Q: What unit cell has been measured for InN (P63mc, powder, wurtzite, 295 K)?
A: a = 3.54 Å, c = 5.7 Å.

Q: What unit cell has been measured for Ga4GeO8 (C2/m)?
A: 10.8 Å³ per atom.

Q: What unit cell has been measured for NaTa3N5 (Cmcm)?
A: a = 4 Å, b = 10.2 Å, c = 10.33 Å, 11.7 Å³ per atom.

Q: What unit cell has been measured for LiBi (P4/mmm, powder)?
A: a = 3.36 Å, c = 4.25 Å.

Task: give the experimental result for C4H5 (P21/c, 160 K).
Answer: unit cell 9.2 Å³ per atom

Q: What unit cell has been measured for TlFe3Te3 (P63/m)?
A: a = 9.35 Å, c = 4.22 Å, 22.8 Å³ per atom.

Q: What unit cell has been measured for Ni0.81Co0.19Cu0.01As0.98Se1.00S0.01 (Pa-3)?
A: a = 5.83 Å.

Task: give the experimental result for K2TaCuSe4 (Fddd, 293 K).
Answer: unit cell a = 5.74 Å, b = 13.48 Å, c = 23.94 Å, 28.9 Å³ per atom